CoC2(SN)2 has a 3.2 eV band gap. What is the band gap of HfS0.4Se1.6? It is about 1.35 eV.